Reported measurements

La6Ni(GeS7)2 (P63, 296 K) by measurement -> unit cell a = 10.3 Å, c = 5.81 Å